The conduction band of Lu3Al5O12 lies about 7.0 eV above its valence band.

The accepted value for the band gap of CuCo2O4 is around 1.38 eV.

With a band gap of 4.6 eV, Gd2SO2 is a wide-gap material.

Another example is Cd0.5Ca0.5O, with a band gap of 2.83 eV.